composition, source, nanoindentation hardness [GPa]
"GaN (P63mc, (0001) face, load 0.01 N)", experimental, 19
"Ti5Si3 (P63/mcm, polycrystal)", experimental, 16
"Ti0.36Ta0.43V0.21C (Fm-3m, load 0.006 N)", experimental, 32
"CaCO3 (Pnma, (013) face, load 0.001 N)", experimental, 4.4
"Fe4N (Pm-3m, film)", experimental, 6.6
"HfTa4C4.7 (Fm-3m, 97.7% dense)", experimental, 19
"Be (P63/mmc, polycrystal)", experimental, 2.4
Al2SiO5 (P-1), experimental, 11